The accepted value for the band gap of Li₂PbGeS₄ is 2.41 eV. How wide is the band gap in lead(II) selenite (PbSeO₃)? It's approximately 3.17 eV. It takes 1.7 eV to lift an electron across the band gap of Cu₂PbO₂. For Li₃InP₂, the band gap is approximately 1.99 eV. Boron subphosphide (B₆P)'s band gap is 3.3 eV. E_g(Cs₂SnP₂Se₆) = 2.06 eV.